For Na₂MnGe₂Se₆, the band gap is 1.93 eV. Another example is PbTe0.65Se0.35, with a band gap of 0.3 eV.